Experimental results

Experiment gives Sc2Se3O10 (P21/c, 298 K) a unit cell of 14.50 Å³ per atom.

Experiment gives EuAl2Si2 (P-3m1, 295 K) a unit cell of a = 4.18 Å, c = 7.252 Å.

Experiments find that NbAs2 (C2/m, powder, monoclinic OsGe2-type, C2/m setting) has a unit cell of c = 7.821 Å.

Experiments find that UMoO5 (Pcca, 293 K) has a unit cell of a = 7.349 Å, b = 4.125 Å, c = 12.746 Å, 13.80 Å³ per atom.

Experiments find that TmOCl (P4/nmm, powder) has a unit cell of a = 3.865 Å, c = 6.571 Å.

Experiments find that MoS1.4Se0.6 (P63/mmc) has a unit cell of c = 12.546 Å.

Experiment gives Cu3SbSe4 (I-42m, ceramic, tetragonal permingeatite) a unit cell of a = 5.649 Å, c = 11.243 Å.

Experiments find that Ti5.016Si2.824Al0.16 (P63/mcm) has a unit cell of a = 7.477 Å, c = 5.154 Å.

Experiment gives PrHSO5 (P21/c, 293 K) a unit cell of 11.59 Å³ per atom.

Experiments find that Sr2CdP2 (Cmc21, 200 K) has a unit cell of b = 16.506 Å.

Experiment gives C34H22S4 (C2/m, 150 K) a unit cell of a = 10.868 Å, b = 20.973 Å, c = 5.946 Å.

Experiment gives Pb0.83Sn0.17Se (Fm-3m) a unit cell of a = 6.106 Å.

Experiments find that RbAuS (Cmcm) has a unit cell of a = 6.639 Å, b = 8.119 Å, c = 6.596 Å.

Experiment gives K3Cu2F7 (I4/mmm) a unit cell of a = 4.156 Å, c = 20.52 Å, 14.77 Å³ per atom.

Experiment gives C22H18Cl2N2Pd (P-1, 200 K) a unit cell of 10.53 Å³ per atom.

Experiment gives YbFe2O4 (R-3m) a unit cell of a = 3.455 Å, c = 25.054 Å, 12.33 Å³ per atom.

Experiments find that SnPH4C5NO3 (P21/c, 110 K) has a unit cell of 12.43 Å³ per atom.

Experiment gives AgAsS2 (C2/c) a unit cell of 20.81 Å³ per atom.

Experiments find that BaSnS2 (P21/c) has a unit cell of 28.57 Å³ per atom.

Experiment gives NiBr2 (R-3m) a unit cell of a = 3.7 Å.

Experiments find that C18H12AuS12 (P-1, 9 K) has a unit cell of 12.71 Å³ per atom.

Experiments find that Li2NiO3 (C2/m, powder) has a unit cell of a = 4.91 Å, b = 8.464 Å, c = 4.978 Å.

Experiment gives ErSb (Fm-3m, powder) a unit cell of a = 6.11 Å.

Experiment gives C2H7O4NCl (C2/m, 296 K) a unit cell of 9.68 Å³ per atom.